Some typical values of the gap are 1.82 eV for TiSnO3 and 1.5 eV for Ti(SnO2)2.